The band gap of BaCo2As2 is 0 eV, as it is metallic.

Antimony arsenide has no band gap: it is a metal.